| Material | $E_g$ (eV) |
|---|---|
| Th3As4 | 0.43 |
| Rh3Th7 | 0 |
| ThSi2 | 0 |
| ThPt2 | 0 |